{"formula": "K2Ca(CO3)2 (R-3m): pressure shift of the highest Raman mode (Eg asymmetric carbonate stretch)", "source": "experimental", "value [cm-1/GPa]": 5.78}
{"formula": "Bi2Te3 (R-3m, alpha, rhombohedral tetradymite, 300 K): Eg(2), at room pressure", "source": "experimental", "value [cm-1/GPa]": 3.49}
{"formula": "In2S3 (I41/amd, tetragonal defect spinel): A1g(9), linear coefficient at zero pressure", "source": "experimental", "value [cm-1/GPa]": 9.1}
{"formula": "Cd(GaS2)2 (I-4): Zero-pressure slope dω/dP of the lowest E Raman mode (85.5 cm-1) under hydrostatic pressure (positive: frequency rises on compression)", "source": "experimental", "value [cm-1/GPa]": 0.4}
{"formula": "CeSiO4 (I41/amd, powder, zircon, 300 K): SiO4 internal mode nu3 (third table column)", "source": "experimental", "value [cm-1/GPa]": 4.8}
{"formula": "CuBiSeO (P4/nmm, powder): Pressure slope of the frequency of the second Eg Raman mode of BiCuSeO (88.0 cm-1 at ambient pressure); positive means that the mode stiffens on compression", "source": "experimental", "value [cm-1/GPa]": 0.93}
{"formula": "MoTe2 (P63/mmc): Pressure coefficient of the out-of-plane A1g Raman mode of 2H-MoTe2 (about 174 cm-1 at ambient pressure) between about 6 and 16.5 GPa (positive: stiffens under compression; quasi-hydrostatic KBr medium)", "source": "experimental", "value [cm-1/GPa]": 2.2}
{"formula": "SnSb2Te4 (R-3m): A1g(1), linear coefficient", "source": "experimental", "value [cm-1/GPa]": 4.2}
{"formula": "HgCr2S4 (Fd-3m, 295 K): pressure coefficient of the second-highest infrared-active TO phonon", "source": "experimental", "value [cm-1/GPa]": 3.8}
{"formula": "MgGeO3 (R-3, powder): Linear pressure slope of the Eg O-Ge-O bending Raman mode at 451 cm-1 in ilmenite-type MgGeO3, at room temperature in runs up to 22.4 GPa (positive: frequency rises with pressure)", "source": "experimental", "value [cm-1/GPa]": 2.909}
{"formula": "Al2O3 (R-3c, powder): Pressure slope of the Eg Raman mode at 378.4 cm-1 in corundum; positive means the frequency rises under compression (run to 20 GPa, hydrostatic below 10 GPa)", "source": "experimental", "value [cm-1/GPa]": 1.335}
{"formula": "ZrSiO4 (I41/a, polycrystal): Hydrostatic pressure slope of the reidite Bg SiO4 stretching Raman mode at 847.0 cm-1 (ambient), linear fit above 10 GPa at room temperature; positive means stiffening under compression", "source": "experimental", "value [cm-1/GPa]": 3.8}
{"formula": "CdAl2S4 (I-4, 295 K): Linear pressure coefficient dω/dP at zero pressure (quadratic fit) of the highest longitudinal optical Raman peak, merged B(LO) and E(LO) at 500.3 cm-1; positive means it stiffens under hydrostatic compression", "source": "experimental", "value [cm-1/GPa]": 4.75}
{"formula": "C10H8 (P21/c, 295 K): Pressure coefficient dν/dP of the C-H stretching Raman mode at 3054 cm-1 (ambient); positive = stiffens under hydrostatic pressure; the shift becomes sublinear at higher pressure", "source": "experimental", "value [cm-1/GPa]": 10.9}
{"formula": "MgTiO3 (R-3, powder, 295 K): Pressure slope of the highest Raman mode, Ag at 714 cm-1 (Ti-O stretch), linear fit from 0 to 31 GPa; positive means the frequency rises on compression", "source": "experimental", "value [cm-1/GPa]": 3.429}
{"formula": "GeO2 (P3221, powder): Pressure slope of the frequency of the 261 cm-1 A1 Raman mode of quartz-type GeO2 (positive = stiffens under compression)", "source": "experimental", "value [cm-1/GPa]": 5.6}